| Material | Eg (eV) |
|---|---|
| C2CoTh | 0 |
| hafnium indium carbide | 0 |
| YNiBC | 0 |
| ytterbium nickel borocarbide (YbNi2B2C) | 0 |
| benzene (C6H6) | 8.0 |
| trichromium dicarbide (Cr3C2) | 0 |